ScCuS₂ is a semiconductor. Its gap is 2.05 eV. Consider plutonium monosulfide (PuS), which has a gap of around 0.24 eV. With a gap of 1.5 eV, Sn₂SbS₂I₃ is a semiconductor. Ce₄Si₃S₁₂ is a semiconductor whose gap is 2.38 eV. $E_g$(aluminium sulphide) = 4.1 eV. BaCu₃InS₄'s gap is about 2.02 eV. In2FeS3.6Se0.4 is a semiconductor. Its gap is about 1.33 eV. The conduction band of calcium indium sulfide lies approximately 1.98 eV above its valence band. The conduction band of CuIn₅S₈ lies approximately 1.3 eV above its valence band. Tl₃AsS₄ is characterized by a gap of approximately 1.8 eV.